PbTe0.45Se0.35S0.2 exhibits a bandgap of 0.34 eV.

Eg(Na4SnS4) = 3.25 eV.

The conduction band of Cu2PbGeS4 lies about 1.55 eV above its valence band.

BaCu3InS4's bandgap is about 2.02 eV.